Reported measurements

| composition | superconducting temperature [K], experimental |
|---|---|
| CoSi2 (Fm-3m, roughly) | 1.2 |
| Ca2InN (Cmcm, from the heat capacity's jump, on a polycrystal) | 0.6 |
| GeIrTi (Pnma, roughly, by resistivity, susceptibility and heat capacity, on a polycrystal) | 2.24 |
| LaPt4Ge12 (Im-3, by resistivity and heat capacity, on a single crystal) | 8.2 |
| La3Ni4Si4 (Immm) | 1 |
| PtGe (Pnma) | 0.4 |
| LaRu4Sb12 (Im-3) | 3.58 |
| NbO (Pm-3m, by specific heat) | 1.61 |
| Sr2ScO3FeP (P4/nmm) | 17 |
| CoBi3 (Pnma, by resistivity and heat capacity) | 0.48 |
| In2Mo6Se6 (P63/m, with about 5% of the In missing, by AC susceptibility, on single crystals and polycrystals) | 2.85 |
| YNi2B2C (I4/mmm, from the heat capacity, on a polycrystal) | 15.56 |
| CaIrSi3 (I4mm, from the specific heat's onset, on a multiphase polycrystal) | 3.6 |
| V (Im-3m, from the specific heat, on a sample with a resistivity ratio of 140) | 5.38 |
| CuRh2Se4 (Fd-3m, by electrical resistivity, on a polycrystal) | 3.45 |
| RuB2 (Pmmn, by magnetic susceptibility, on a polycrystal) | 1.5 |